The bandgap is 0 eV for BaO3Os and 3.65 eV for Pb4(BO3)2SO4.